Energy gap
- Na6ZnS4: 3.47 eV
- BaZnBO3F: 5.56 eV